Gap
- strontium bromide iodide: 5.7 eV
- potassium hexaiodotellurate(IV) (K₂TeI₆): 1.38 eV
- SnSe0.67S0.3I0.03: 0.97 eV
- (NH₄)₂PtI₆: 1.36 eV
- AsI₃(S₈)₃: 2.31 eV
- ferric iodate: 2.1 eV